Another example is BaSnO3, with a forbidden gap of approximately 3.1 eV.

Cs2Sn0.5Ti0.5Br6 is known to have a forbidden gap of 1.82 eV.

The valence and conduction bands of K2Au2SnS4 are separated by 2.78 eV.

The conduction band of SnSe2 lies 1.0 eV above its valence band.

Another example is CsBa2SnS4Cl, with a forbidden gap of 2.6 eV.

UCuSn is a metal, with no forbidden gap.

The valence and conduction bands of CsSn2Br5 are separated by around 3.3 eV.

Cu6Sn5 has no forbidden gap: it is a metal.

For In3Sn, the forbidden gap is zero.

KGaSnS4 has a forbidden gap of 2.1 eV.